$E_g$(VI3) = 0.7 eV.

Mg2YVO6 is characterized by a forbidden gap of about 2.9 eV.

Al10V is a metal, with no forbidden gap.

With a forbidden gap of 3.21 eV, Ti0.995V0.005O2 is a wide-gap material.

V3Ga is a metallic conductor, and has no forbidden gap.

CaV2O4 is known to have a forbidden gap of about 0.07 eV.